[experimental] CuI (F-43m, film): Acceptor level of the Cu vacancy, as its height above the valence band maximum (positive = inside the gap), from the photoluminescence line assigned to Cu vacancies: value = 84 meV
[experimental] Ag2Te (P21/c, film, 29 nm): Activation energy of conduction (Fermi level to band edge, taken as half the band gap) in a 29 nm (001)-oriented film; unchanged from the 29-33 meV reported for bulk samples: value = 30 meV
[experimental] In2O3 (Ia-3): Rise of the dipole-allowed optical absorption onset over that of pure In2O3 when 10% of the In is replaced by Ga (positive is a blueshift): value = 150 meV
[experimental] MgO (Fm-3m, powder): Exchange constant J2 between second-neighbour Co2+ moments (180 degree Co-O-Co) in MgO with 3% of Mg replaced by Co, for H = 2J S1.S2 with S = 3/2; positive means antiferromagnetic: value = 3.09 meV
[experimental] SiC (P63mc, 6-layer polytype): Thermal ionisation energy of the neutral sulfur double donor (0/+) in 6H-SiC, as depth below the conduction band edge; the shallowest of three reported levels: value = 310 meV
[experimental] GaAs (F-43m): Binding (ionisation) energy of the Hg acceptor in GaAs: depth of its level above the valence-band maximum, dilute limit: value = 52 meV
[experimental] Bi (R-3m, film): Effective thermal gap Eg, from resistivity ~ exp(Eg/2kT), of a Bi/Sb superlattice of 15 A Bi / 1.5 A Sb (period 16.5 A) stacked along the trigonal axis, i.e. (0001) interfaces; random-alloy films of the same average composition give 35-40 meV: value = 24 meV
[experimental] GaAs (P63mc, nanostructure, 10 K): Ionisation energy of the Be acceptor in wurtzite GaAs, i.e. the depth of its level above the valence-band top (approximate; inferred from a luminescence shoulder near 1.49 eV at 10 K, tentatively assigned to the free-electron-to-acceptor transition, at about 3e18 Be per cm3): value = 30 meV
[experimental] ZrSe2 (P-3m1): Energy of the valence-band top at the A point relative to the Fermi level (negative = below it) in undoped ZrSe2, the x = 0 reference of a Ti(x)Zr(1-x)Se2 series; not the band gap itself: value = -980 meV
[experimental] Bi2Te3 (R-3m, film, 10 K): Energy at 10 K of the main (strong) direct interband critical point at the absorption edge when 27% of the Te in Bi2Te3 is replaced by Se; it rises to about this value from 202 meV in pure Bi2Te3. A weaker direct onset lies below it in both: value = 400 meV
[experimental] GaN (F-43m, film): Binding energy of the Ge donor in cubic GaN: depth of its level below the conduction band minimum (positive = inside the gap), approximate, estimated from excitonic and donor-acceptor luminescence: value = 36 meV
[experimental] GaAs (P63mc, nanostructure): Total fall in the room-temperature photoluminescence energy of the bright conduction band to light-hole transition of a wurtzite GaAs nanowire, from greatest compression to greatest tension under uniaxial (not biaxial) stress along c; the strain range is stated as ±2% and was inferred from a k·p fit: value = 257 meV